Rb0.25WO3 is metallic, so its bandgap is 0 eV.

DyV2BiO8 exhibits a bandgap of around 2.66 eV.

What is the bandgap of V3Pb? It has none, as it is a metal.

It takes around 2.0 eV to lift an electron across the bandgap of copper(II) orthovanadate (Cu3V2O8).

ScV0.6P0.4O4 possesses a bandgap of 3.2 eV.

For ytterbium orthovanadate (YbVO4), the bandgap is approximately 3.79 eV.